Another example is BiOBr0.625I0.375, with a band gap of 1.84 eV. What is the band gap of Bi2Fe4O9? It is about 2.1 eV. How wide is the band gap in AgPbBiTe3? It's 0.28 eV. How wide is the band gap in Ge(BiTe2)2? It's around 0.2 eV. AgBi is metallic, so its band gap is 0 eV. SiBiTe3 is known to have a band gap of about 0.25 eV. Bi2K has no band gap: it is a metal. SrBi2O6 possesses a band gap of 1.93 eV. How wide is the band gap in Bi2Ga4O9? It's about 2.75 eV. Take the band gap of Cs3Sb0.96Bi1.04Cl9 to be 2.83 eV.